Bandgap
- SnMo₆S₆Se₂: 0 eV
- CsCdCeSe₃: 2.4 eV
- KBiSe₂ (alloy): 0.84 eV
- CuGa0.25In0.75Se2: 1.13 eV